Cs₆Sn₂Se₄(PSe₅)₂ (E_g = 2.09 eV) is a semiconductor. SnZr0.58Ti0.42Se3 has a band gap of approximately 0.78 eV. Sn₇Ru₃ is a metallic conductor, and has no band gap. For Pb0.94Sn0.06Se0.94Te0.06, E_g = 0.16 eV. CeRhSn₂ is a metal, with no band gap. E_g(Sn2SbS1.5Se0.5I3) = 1.55 eV.